strontium plumbate
Energy gap: 1.76 eV

CuGa0.3Al0.7O2
Energy gap: 2.1 eV

CaTa4O11
Energy gap: 4.4 eV

La3Ni4P4O2
Energy gap: 0 eV

tin dioxide (SnO2)
Energy gap: 3.6 eV

BiB2O4F
Energy gap: 4.43 eV